CuTaN2 exhibits a gap of approximately 1.5 eV.

For TaAl3, the gap is zero.